compound, source, Néel temperature [K]
"TbFeAsO (P4/nmm, of the Fe moments, from the resistivity's steepest slope, for Fe)", lab-measured, 124
"TmFeO3 (Pnma, of the Fe moments, for Fe)", lab-measured, 635
"MnO3Sc (P21/c, roughly, by heat capacity and magnetisation)", lab-measured, 51
"NdZnPO (R-3m, by specific heat, on single crystals)", lab-measured, 1.64